Some typical values of the band gap are 0 eV for ReSi, 0 eV for Hf5Re24, 0 eV for Mo3Re, 0 eV for CeRh2, 0 eV for Rh3La7, 0 eV for BiRh, 1.4 eV for RhSeCl, 0 eV for CaRh2, 0 eV for Rh7B3 and 0 eV for LaRh3.